For Sr₂WO₅, the energy gap is 4.0 eV.

NaBiMo1.5W0.5O8 (E_g = 3.13 eV) is a wide-gap material.

La₃WO₆Cl₃ is a wide-gap material whose energy gap is 3.84 eV.

WP₂ is a metal (E_g = 0 eV).

The accepted value for the energy gap of WSe₂ is 1.2 eV.

The conduction band of Sr₂CaWO₆ lies around 3.6 eV above its valence band.

TaV₂ has no energy gap: it is a metal.

V₅Si₃ has an energy gap of 0 eV. It is a metal.

LiVCuO₄ is known to have an energy gap of about 2.15 eV.

How wide is the energy gap in YVSe₂O₈? It's 2.7 eV.